LiCAF (LiCaAlF₆) is known to have a band gap of 12.65 eV. Another example is barium magnesium tetrafluoride, with a band gap of about 9.5 eV. Indium(III) fluoride (InF₃) is an insulator. Its band gap is approximately 8.2 eV. The accepted value for the band gap of SrFBiS₂ is around 1.07 eV.